Consider Zr3N4 (I-43d), which has a forbidden gap of around 1.6 eV. Take the forbidden gap of K2HC3N3O3 to be around 4.94 eV. Consider CdHgC4(SN)4, which has a forbidden gap of around 3.27 eV. The accepted value for the forbidden gap of Sr(ZnN)2 is approximately 1.6 eV.